Table 7. Bandgap of some solids
Material	Eg (eV)
Al2SiO5	9.4
Ag2BaSiSe4	1.83
CdSiP2	2.2
LuPd2Si2	0
CeNi9Si4	0
Y4Si3S12	2.5
LaSi2	0
UFe2Si2	0
Ag2SrSiS4	2.08
Ca2Si5N8	4.96